Some typical values of the band gap are 0.13 eV for CeFe4P12, 0 eV for CeIr2, 0 eV for CeOs2 and 1.69 eV for CeV2BiO8.